Some typical values of the bandgap are 0.57 eV for In₃GaAs₄ and 3.1 eV for Li0.1Zn0.9Ge1.1Ga0.9N3.